Take the gap of cadmium diphosphide to be 2.02 eV.

With a gap of 2.6 eV, CsCdGdSe₃ is a semiconductor.

Cd₄SiSe₆ has a gap of about 1.95 eV.

Zn0.11Cd0.89Se is a semiconductor. Its gap is 1.82 eV.